| Crystal | Bandgap (eV) |
|---|---|
| BaZnBi₂ | 0 |
| ZnCdSe₂ | 2.1 |